Laboratory data

When WS2 (P63/mmc, monolayer, photoluminescence) is measured, the optical gap is 2.0 eV.

Researchers measured WS2 (R3m, nanostructure, 1 layer, reflection contrast, 12 K) and found that its optical gap is 2.12 eV.

When Sn3PO4F3 (R3, at room temperature, by diffuse reflectance, on a powder) is measured, the optical gap is 4.31 eV.

When TbScO3 (Pnma, extrapolated as a direct edge, at an unstated temperature, by spectroscopic ellipsometry, on a film) is measured, the optical gap is 5.61 eV.

Researchers measured Sr3BiN (Pm-3m, at an unstated temperature, by diffuse reflectance, on a powder) and found that its optical gap is 0.89 eV.

Researchers measured Bi2Se3 (R-3m, infrared transmission and reflection on cleaved flakes) and found that its optical gap is 0.3 eV.

Researchers measured Nd2SO2 (P-3m1, at an unstated temperature) and found that its optical gap is 4.28 eV.

When CuSbSe2 (Pnma, taken as an indirect gap, at an unstated temperature, by diffuse reflectance, on a powder) is measured, the optical gap is 1.04 eV.

Researchers measured La0.85Y0.15H3 (Fm-3m, fit of optical transmission edge) and found that its optical gap is 2.04 eV.

When WSe2 (P-6m2, film, 1 layer, micro-photoluminescence, 300 K) is measured, the optical gap is 1.66 eV.

When CsEuBr3 (Pnma, powder, diffuse reflectance) is measured, the optical gap is 2.9 eV.

Researchers measured Cs2SnI5.28Cl0.72 (Fm-3m, UV-vis diffuse reflectance) and found that its optical gap is 1.38 eV.

When CsPb2Br5 (I4/mcm, powder, tetragonal layered, solid-state electronic absorption) is measured, the optical gap is 3.54 eV.

When La0.995Ce0.005I3 (Cmcm, optical absorption onset, 6 K) is measured, the optical gap is 3.3 eV.

When MoSe2 (P63/mmc, monolayer, 1H monolayer, photoluminescence, 0 K) is measured, the optical gap is 1.64 eV.

When AgAlO2 (Pna21, give or take 0.1, at an unstated temperature, by diffuse reflectance, on a powder) is measured, the optical gap is 2.8 eV.